Measured properties

- ZnO (P63mc, powder, 300 K): Saturation magnetization at 300 K of the weak ferromagnetic loop in ZnO with a nominal 2% of Zn replaced by Li (undoped ZnO is diamagnetic): value (lab-measured) 0.025 emu/g
- FeBr2 (P-3m1, 4.2 K): Magnetisation reached, from almost zero, when a field of 3.15 T at 4.2 K switches the antiferromagnetic stack of ferromagnetic Fe layers to all spins parallel (metamagnetic transition): value (lab-measured) 110 emu/g
- ZrS2 (P-3m1, 295 K): Ferromagnetic moment per gram at room temperature of Fe-doped ZrS2 single crystals, where undoped ZrS2 is diamagnetic (the one doping level that the abstract names is 5.2 wt% Fe; it does not state the Fe site): value (lab-measured) 0.2 emu/g